| Material | Band-gap energy (eV) |
|---|---|
| MgB7 | 1.9 |
| Cu2MgSn3S8 | 1.65 |
| MgGa2Se4 (I-4) | 2.96 |
| Cs2MgGe3Se8 | 2.04 |
| Mg | 0 |
| MgCu2 | 0 |
| CaMgSi | 0.26 |
| Cu2MgSiS4 | 3.2 |
| MgZn5 | 0 |
| Na8Mn2(Ge2Se6)2 | 1.95 |